With a band gap of 3.9 eV, ZnBaOS is a wide-gap material. Consider FeZnMo₃O₈, which has a band gap of about 1.2 eV.